The bandgap is 4.46 eV for Ba₂GdSbO₆ and 2.04 eV for Cs₃Sb₂I₉.